BaPS3 is characterized by a band gap of about 4.3 eV. Ba4Ga4SnSe12 is a semiconductor whose band gap is approximately 2.16 eV. Another example is Ba3Sn0.87Bi2.13Se8, with a band gap of about 0.79 eV. Ba3In2Ag2Se2O5 possesses a band gap of 1.44 eV. The conduction band of BaMg3SiN4 lies approximately 4.0 eV above its valence band. Take the band gap of BaZn(SeO3)2 to be around 3.8 eV. Ba8Al2IrO14 and Ba2GdSbO6 have band gaps of 0.7 and 4.46 eV, respectively. The valence and conduction bands of BaGdCuSe3 are separated by 1.96 eV. Ba3FeS4Cl has a 1.65 eV band gap.